| Crystal | Eg (eV) |
|---|---|
| AsI3(S8)3 | 2.31 |
| Ba2As2S5 | 2.02 |
| IrAsSb | 0.4 |
| RhAsS | 1.2 |
| K3Ta2AsS11 | 2.21 |
| Hg3AsS4Br | 2.43 |
| FeAsS | 0.78 |
| UAsS | 0 |
| Ga0.832In0.168As0.134Sb0.866 | 0.56 |
| GaP0.5As0.5 | 2.03 |